The band gap of CaPd₂Ge₂ is 0 eV, as it is metallic. Pd₃B is metallic, so its band gap is 0 eV.